| Material | E_g (eV) |
|---|---|
| Cu2PHO5 | 3.2 |
| Zn2SiO4 | 5.4 |
| Gd4Ti(SeO)4 | 0.38 |
| EuO | 1.12 |
| ZnO | 3.35 |
| H4Pb3C4Br4O4 | 3.71 |